What is the bandgap of InPS₄? It is approximately 3.44 eV. Na₂In₂GeSe₆ is characterized by a bandgap of 2.47 eV. How wide is the bandgap in Sr₂InO₃CuS? It's around 2.29 eV. $E_g$(CuCd₂InSe₄) = 1.05 eV. Silver indium diselenide (AgInSe₂) has a bandgap of 1.23 eV. InRh₂U₂ is a metallic conductor, and has no bandgap.